Some typical values of the band gap are 2.53 eV for Hg4BiSe2Cl5, 1.88 eV for Tl3Bi3(PS4)4, 2.27 eV for bismuth zirconate, 1.8 eV for GdFe2BiO6, 0 eV for PtBiTe and 0.24 eV for Mg3Sb1.2Bi0.8.